Rb1.54Cu0.77Ti7.23O16
Band gap: 2.35 eV

CsVO3
Band gap: 3.1 eV

Sr2GaO3CuS
Band gap: 2.43 eV

Rb3Ti3P5O20
Band gap: 3.54 eV

Ca2Nb2O7
Band gap: 4.3 eV

SbO2
Band gap: 3.26 eV